For GeBi₄Te₇, the band gap is 0.21 eV. GePdYb is a metal, with no band gap. Another example is Li₄MgGe₂S₇, with a band gap of 4.12 eV. The accepted value for the band gap of Ge0.946Sn0.054 is 0.61 eV. For HfGeTe₄, the band gap is about 0.6 eV. CeTiGe is a metal (Eg = 0 eV).